CuGa0.95In0.05Se2
Band gap: 1.65 eV

CeInPt4
Band gap: 0 eV

Ce2CoIn8
Band gap: 0 eV

InSb
Band gap: 0.17 eV

AgIn2
Band gap: 0 eV

Li3InP2
Band gap: 1.99 eV